Values from experiment

| formula | unit cell, experimental |
|---|---|
| NiC2O4 (P21/c, powder) | b = 5.168 Å |
| LiSn4Ru (I4/mcm) | a = 6.626 Å, c = 11.17 Å, 20.43 Å³ per atom |
| ZnH8C2Br2N2 (Ima2, 293 K) | a = 19.27 Å, b = 7.211 Å, c = 10.025 Å, 11.61 Å³ per atom |
| CsUAgSe3 (Cmcm, 153 K) | a = 4.219 Å, b = 15.661 Å, c = 10.844 Å, 29.85 Å³ per atom |
| ZnGeAs2 (I-42d) | a = 5.67 Å, c = 11.15 Å, 22.40 Å³ per atom |
| Rb2FeF5 (Pnma) | a = 7.565 Å, b = 5.81 Å, c = 12.002 Å, 16.48 Å³ per atom |
| Mn5SiC (Cmc21) | b = 8.035 Å |
| LiZnCrF6 (P42/mnm) | c = 9.1 Å |
| BaCu8P4 (I4/m) | a = 10.192 Å, c = 3.878 Å |
| GdCo4B (P6/mmm, polycrystal) | c = 6.885 Å |
| LiFePO4 (Pnma, 293 K) | a = 10.316 Å, b = 6.01 Å, c = 4.699 Å, 10.40 Å³ per atom |
| C9H12I (P-1, 100 K) | 8.71 Å³ per atom |
| Li2VSiO5 (P4/nmm, 293 K) | a = 6.355 Å, c = 4.449 Å, 9.98 Å³ per atom |
| SnS1.6Se0.4 (P-3m1, CdI2-type layered) | a = 3.7 Å |
| BaH2Cl2O7 (C2/c) | b = 7.832 Å |
| BaCaCO3 (P63mc) | a = 5.284 Å, c = 12.78 Å, 25.75 Å³ per atom |